The forbidden gap is 2.23 eV for LiCu3TiS4 and 0 eV for Ti3GeC2.